What is the bandgap of BaO? It is 4.0 eV.

The bandgap of B₁₂As₂ is 3.47 eV.

How wide is the bandgap in (K₃I)SmB₁₂(GaS₄)₃? It's 2.35 eV.

How wide is the bandgap in Li₂B₄O₇? It's around 10.1 eV.

For Nb₂B₅, the bandgap is zero.

For SrB₆, E_g = 1.0 eV.